CoHf₂
Energy gap: 0 eV

HfS1.81Te0.19
Energy gap: 0.88 eV

strontium hafnate (SrHfO₃)
Energy gap: 6.1 eV

hafnium triselenide
Energy gap: 1.02 eV

Hf0.3Ti0.7Se2
Energy gap: 0.1 eV

Hg₃TaF₆
Energy gap: 0 eV

Cd₂Hg₂Br₂S₂
Energy gap: 2.41 eV

mercury gallium sulfide
Energy gap: 2.84 eV

elemental mercury (Hg)
Energy gap: 0 eV

Hg0.8Cd0.2Te
Energy gap: 0.17 eV